Measured properties

Experiment gives NiV2O6 (P-1, from a Curie–Weiss fit, on a polycrystal, for Ni) a Curie-Weiss temperature of 6.8 K.
Experiments find that DyAgSb2 (P4/nmm, from the magnetic susceptibility, on a single crystal) has a Curie-Weiss temperature of -10 K.
Experiment gives NiAg2O2 (C2/m, from a fit below 260 K, from the magnetic susceptibility, on a powder) a Curie-Weiss temperature of -33 K.
Experiments find that Cr2CuSe4 (Fd-3m, for Cr) has a Curie-Weiss temperature of 465 K.
Experiments find that Mn(SbO2)2 (P42/mbc, from the magnetic susceptibility, on a polycrystal) has a Curie-Weiss temperature of -190 K.
Experiments find that EuNi2As2 (I4/mmm, in the basal plane, from the magnetic susceptibility, on a single crystal, for Eu) has a Curie-Weiss temperature of -18 K.
Experiments find that Ce2PdIn8 (P4/mmm, along c, fitted above 100 K, from the magnetic susceptibility, on a single crystal) has a Curie-Weiss temperature of -50 K.
Experiments find that Ag2Ge2Pr (I4/mmm, in the basal plane, with the field along [100], from the magnetic susceptibility, on a single crystal) has a Curie-Weiss temperature of 22 K.
Experiment gives CeRhSi3 (I4mm) a Curie-Weiss temperature of -128 K.
Experiments find that NiBr2 (R-3m, in the basal plane, from the magnetic susceptibility, on a single crystal) has a Curie-Weiss temperature of 48 K.
Experiments find that GdTaO4 (C2/c, fitted from 50 to 300 K, by magnetic susceptibility, on a polycrystal) has a Curie-Weiss temperature of -2.8 K.
Experiment gives ZnCr2Se4 (Fd-3m) a Curie-Weiss temperature of 115 K.